Ca5Al2Sb6 possesses a band gap of about 0.5 eV. Another example is ZnSnSb2, with a band gap of approximately 0.4 eV. What is the band gap of Ge2Sb2Te5? It is around 0.5 eV. $E_g$(Bi1.1Sb0.9Te2S) = 0.36 eV. The valence and conduction bands of BaGa2Sb2 are separated by around 0.35 eV. Consider BiSnSbO6, which has a band gap of 2.83 eV.